The gap is 2.75 eV for Bi2Sn2O7 and 1.1 eV for Cu2NiSnSe4.